formula	unit cell (lab-measured)
Ca3TaGa1.5Al1.5Si2O14 (P321, 100 K)	a = 8.055 Å, c = 4.944 Å